Values from experiment

formula, source, value [A per at.% Cu]
"AlFe (Pm-3m, polycrystal): Initial slope of the cubic lattice constant of B2 FeAl with Cu content, per at.% Cu of all atoms (Cu mainly replacing Fe); positive means expansion. Linear term, printed to one figure, of a cubic fit to measurements reaching 45.5 at.% Cu", measured, 0.001